KBr (Fm-3m, at 1701.2 nm, 295 K) by measurement -> refractive index 1.539
Li2BeF4 (R-3, at 589 nm, in the basal plane) by measurement -> refractive index 1.312
RbCl (Fm-3m, powder, at 589 nm) by measurement -> refractive index 1.494
CaAl2(SiO4)2 (P-1, at 589 nm, least principal value) by measurement -> refractive index 1.576
Na0.93Li0.07Al0.89Fe0.07Mn0.06As0.99O4.07H0.07F0.90 (C2/c, at 589 nm, middle principal value) by measurement -> refractive index 1.663
ZrS2O12H8 (Fddd, powder, at 589 nm, least principal value) by measurement -> refractive index 1.618
CdGeP2 (I-42d, at 2100 nm, along c) by measurement -> refractive index 3.2282
Pb0.667Cd0.333F2 (Fm-3m, at 632.8 nm, 293 K) by measurement -> refractive index 1.7049
KSCN (Pbcm, powder, at 589 nm, middle principal value) by measurement -> refractive index 1.665
TiO2 (P42/mnm, at 589 nm, in the basal plane) by measurement -> refractive index 2.6124
NaClO4 (Cmcm, powder, at 589 nm, least principal value) by measurement -> refractive index 1.459
ZnS (P63mc, at 600 nm, in the basal plane, 295 K) by measurement -> refractive index 2.363